Sn2SbS1.5Se0.5I3 is a semiconductor with a band gap of approximately 1.55 eV.

It takes about 0.3 eV to lift an electron across the band gap of PbSe0.5Te0.5.

The valence and conduction bands of Tl2SnHgSe4 are separated by 1.26 eV.

For K4Hf3Se14, the band gap is 2.02 eV.

Eg(AgGa0.5In0.5Se2) = 1.4 eV.

Eg(Al2CdSe4) = 2.95 eV.

What is the band gap of KCu4Se3? It has none, as it is a metal.

The band gap in SnS1.88Se0.12 amounts to around 2.01 eV.

La3LuSe6 has a 1.26 eV band gap.

Barium triselenide is a semiconductor. Its band gap is 1.6 eV.